compound & method & value [K] \\
\hline
NaFeAs (P4/nmm): Néel temperature of collinear (stripe) antiferromagnetic order in a slightly Na-deficient NaFeAs crystal (about 1.5% Na vacancies, as refined on the companion powder) & experiment & 37 \\
MnSb (P63/mmc, powder): Curie temperature of nominally stoichiometric MnSb, below which the spins of the lattice Mn atoms are parallel (ferromagnetic order; any residual interstitial Mn is antiparallel) & experiment & 560 \\
Cs3CoBr5 (I4/mcm): Néel temperature: the Co spins order antiferromagnetically below it, behaving as a two-dimensional Ising antiferromagnet with spins along c (zero field, heat-capacity peak) & experiment & 0.282 \\
YFeO3 (Pnma, film, 4 nm): Néel temperature (canted antiferromagnetic order) of the orthorhombic phase in a 4 nm YFeO3 film, lower than the 593 K of a 28 nm film & experiment & 567 \\